With a band gap of 0.26 eV, Ca(ZnSb)2 is a narrow-gap material. CaLa4Ti4O15 is a wide-gap material with a band gap of 3.79 eV. Ca3Mn2O7 is a semiconductor whose band gap is 1.29 eV. Consider dicalcium stannide (Ca2Sn), which has a band gap of about 0.9 eV. It takes approximately 1.55 eV to lift an electron across the band gap of calcium manganite. CaMnBi2 is a metallic conductor, and has no band gap.